The valence and conduction bands of SrCd2P2 are separated by around 1.29 eV. Cd(InTe2)2 has a 1.15 eV band gap.